- La0.8Sr0.2MnO3 (R-3c, rhombohedral perovskite): magnetic order (measured) ferromagnetic
- MgV2O5 (Cmcm, down to 2.5 K, by muon spin rotation): magnetic order (measured) none
- KMnSb (P4/nmm, in a pattern that keeps the crystal's unit cell, by neutron diffraction): magnetic order (measured) antiferromagnetic
- HoB4 (P4/mbm, in a non-collinear pattern, by neutron diffraction, on a powder, at low temperature): magnetic order (measured) antiferromagnetic
- AlAuCe (Pnma, by magnetic susceptibility and resistivity, at low temperature): magnetic order (measured) antiferromagnetic
- La2Co2Se2O3 (I4/mmm, noncollinear, with k = (1/2, 1/2, 0), at 10 K, by neutron diffraction, on a powder): magnetic order (measured) antiferromagnetic
- Cs3CoBr5 (I4/mcm, from the specific heat): magnetic order (measured) antiferromagnetic
- DyNbO4 (C2/c, from the magnetic susceptibility, at low temperature): magnetic order (measured) antiferromagnetic
- TbPtIn (P-62m, at 2 K, by magnetisation and heat capacity, on a single crystal): magnetic order (measured) antiferromagnetic
- TbSe (Fm-3m, in an fcc type-II pattern, at 4.2 K, by neutron diffraction): magnetic order (measured) antiferromagnetic
- USiPd (Pnma, in ferromagnetic planes stacked four up, four down, at 3.5 K, by neutron diffraction, on a powder): magnetic order (measured) antiferromagnetic
- FeS2 (Pa-3): magnetic order (measured) none
- CePdSb (P63/mmc, at 4.2 K, by magnetic susceptibility): magnetic order (measured) ferromagnetic
- BaMnO3 (P63cm, antiparallel along each chain and turned by 120° between chains, at 1.7 K, by neutron diffraction, on a powder): magnetic order (measured) antiferromagnetic
- Np3Se5 (Pnma, down to 5 K, by magnetic susceptibility, on crushed single crystals): magnetic order (measured) antiferromagnetic
- Ge5Ni3Pr2 (Ibam, of the Pr moments, at low temperature, for Pr): magnetic order (measured) antiferromagnetic
- SrCr2O4 (Pmmn, powder, orthorhombic distorted triangular-lattice alpha phase): magnetic order (measured) antiferromagnetic
- Ca3MnCoO6 (R-3c, up-up-down-down along the Co–Mn chains, by neutron diffraction): magnetic order (measured) antiferromagnetic
- CeNi9Ge4 (I4/mcm, down to 0.08 K, by specific heat and magnetic susceptibility, on a polycrystal): magnetic order (measured) none
- LaVO3 (P21/c, low-temperature monoclinic perovskite P21/b11): magnetic order (measured) antiferromagnetic
- AgGdSi (P-62m, by magnetometry, on a polycrystal, at low temperature): magnetic order (measured) antiferromagnetic
- LiFePO4 (Pnma, orthorhombic olivine): magnetic order (measured) antiferromagnetic
- Pr2Co3Ge5 (Ibam, down to 2 K): magnetic order (measured) none
- AgF2O6S2 (P21/c): magnetic order (measured) ferromagnetic